Experimental results

compound	band gap (lab-measured) [eV]
Sr2CdGe2S6O (P-421m, optical)	2.95
Zn(InSe2)2 (I-42m, optical absorption, 293 K)	1.82
InBr (Cmcm, wavelength-modulated absorption, 2 K)	2.13
Al0.09Ga0.91N (F-43m, film, photoluminescence, 13 K)	3.44
ZnSe (F-43m)	2.82
SrCl2 (Fm-3m, Cl K and L2)	7.5
CuIn0.75Al0.25Se2 (I-42d, film, long-wavelength edge of solar-cell quantum efficiency)	1.25
CsZn0.25W1.75O6 (Fd-3m, diffuse reflectance)	3.5
BiCuSeO (P4/nmm, powder, tetragonal ZrCuSiAs type, UV-Vis diffuse reflectance, 300 K)	0.8
BaTaO2N (Pm-3m, diffuse reflectance)	1.89
Cu0.96Zn0.04I (F-43m, doped, zinc blende (gamma), UV-Vis absorption, 300 K)	3.0
BiSBr (Pnma, experimental value quoted from Springer Materials)	1.95
AgGaS2 (Pna21, nanostructure, optical absorption, 295 K)	2.7
B0.012Ga0.988As (F-43m, photoreflectance, 295 K)	1.43
LuFeO3 (Pnma, powder, orthorhombic perovskite, UV-vis absorbance)	2.06
Sn1.03Te (Fm-3m, powder, cubic rock salt, FTIR diffuse reflectance, 300 K)	0.21
Ge0.97Sn0.03 (Fd-3m, diamond-type random alloy, photovoltage spectroscopy, 82 K)	0.64
CsEuAsS3 (P21/c)	2.0
InTe (P63/mmc, film, 1 layer, scanning tunnelling spectroscopy)	2.1
BaZn2As2 (I4/mmm, film, tetragonal ThCr2Si2-type, FTIR transmittance and reflectance)	0.2
CaLa2Ti3O10 (Pnnm, powder, diffuse reflectance)	3.4
BaBiBS4 (C2/m, experimental value quoted from Geng et al. (2010))	2.34
Te (P3121, nanostructure, trigonal tellurium, tunnelling spectroscopy from conductive AFM I-V curves)	0.35
CaMoO4 (I41/a, optical absorption edge)	4.76